The valence and conduction bands of YVO3 are separated by 1.7 eV. V3In is a metal ($E_g$ = 0 eV).